Measured properties

Researchers measured Ni0.75Mo0.25 (Fm-3m) and found that its unit cell is a = 3.63 Å.